GaF3
Gap: 9.8 eV

Ga0.90In0.10Se
Gap: 1.92 eV

Ga4B2O9
Gap: 4.46 eV

Ga4SnS7
Gap: 3.1 eV

GaAs0.4P0.6
Gap: 2.1 eV

Ga1.04In0.96P2
Gap: 1.9 eV

Ho3GaS6
Gap: 3.03 eV

Mo2GaC
Gap: 0 eV

KGaGeSe4
Gap: 2.32 eV

UPtGa
Gap: 0 eV